Energy gap
- KTaN2: 2.5 eV
- MnSiN2: 3.5 eV
- Th3N4: 1.7 eV
- Ca6As1.01Sb0.99N2: 1.5 eV
- InN: 0.7 eV
- Nb3Al2N: 0 eV